Researchers measured C2H4O2 (Pna21, 40 K) and found that its unit cell is a = 13.15 Å, b = 3.92 Å, c = 5.76 Å.